| Material | $E_g$ (eV) |
|---|---|
| Ti₅S | 0 |
| Cs(SbS₂)₂ | 2.05 |
| CuIr₂S₄ | 0.15 |
| KBa₂SnS₄Cl | 2.3 |
| K(NiS)₂ | 0 |
| Pd₃Ag₂S | 0 |
| Pb₁₄As₆S₂₃ | 1.38 |
| Na₃VS₄ | 2.1 |
| Ag₂BaSnS₄ | 1.88 |
| Co₉S₈ | 0 |